For Sr₄Ta₂O₉, Eg = 4.81 eV.

Eg(RbWTaO₆) = 3.8 eV.

FeTa₃S₆ is a metal (Eg = 0 eV).

NiTa₃S₆ is a metallic conductor, and has no band gap.

For TaN, the band gap is zero.

It takes approximately 2.21 eV to lift an electron across the band gap of K₃Ta₂S₁₁.

CuTaN₂ is known to have a band gap of approximately 1.5 eV.

RhTa is a metal (Eg = 0 eV).

With a band gap of around 1.99 eV, CsTaGeS₅ is a semiconductor.

Ta₅Ge₃ is a metal (Eg = 0 eV).